Measured properties

According to lab measurements, W5SiB2 (I4/mcm, calorimetric) has a Debye temperature of 470 K.
According to lab measurements, AmAl2Pd5 (I4/mmm, polycrystal, calorimetric) has a Debye temperature of 295 K.